| Compound | Gap (eV) |
|---|---|
| Ag₆PS₅Br | 1.95 |
| CeAgSb₂ | 0 |